What is the band gap of PbHg3Ti4O12? It is 2.12 eV. With a band gap of 4.4 eV, Rb2Ba(MoO4)2 is a wide-gap material. E_g(Bi2Pd(SeO3)4) = 2.06 eV. Consider Pb2VO2(SeO3)2Cl, which has a band gap of approximately 2.41 eV.